- GdH9C5N2O8 (C2221, 296 K): unit cell (experimental) a = 6.69 Å, b = 18.58 Å, c = 8.49 Å, 10.6 Å³ per atom